The accepted value for the energy gap of Ag2ZrF2(SeO3)2 is about 3.12 eV.

EuCu3Fe4O12 is a narrow-gap material. Its energy gap is 0.12 eV.

The accepted value for the energy gap of Pr2O3 is 3.8 eV.

BiSnSbO6 is a semiconductor. Its energy gap is 2.83 eV.